What is the bandgap of ScTlS₂? It is around 1.51 eV. For Cu₂Tl₂SnS₄, $E_g$ = 1.4 eV. AuTl has a bandgap of 0 eV. It is a metal. TlS₂ has a bandgap of around 1.4 eV. What is the bandgap of Tl₂Ge₂Se₅? It is approximately 2.0 eV. Disodium hexatitanate is a wide-gap material. Its bandgap is approximately 3.5 eV. Ti₆Sn₅ is a metallic conductor, and has no bandgap. The bandgap of trititanium aluminide (Ti₃Al) is 0 eV, as it is metallic. Nb0.875Ti0.125 is a metal, with no bandgap. For Fe₁₀Ti₁₀O₃₅, $E_g$ = 2.5 eV.